CsSnCl0.3Br2.7 and Cs4PbCl6 have band gaps of 1.87 and 4.37 eV, respectively. The conduction band of CsHgNCl2O3 lies approximately 3.1 eV above its valence band. Cs3Bi2I6Cl3's band gap is 2.07 eV. Ce7Rh3 is a metal, with no band gap. CeIn3 is a metal (E_g = 0 eV). KCeSe4 is known to have a band gap of approximately 1.59 eV. The band gap in cerium vanadate amounts to 1.8 eV. What is the band gap of CePdAl3? It has none, as it is a metal. For CeGa2, the band gap is zero.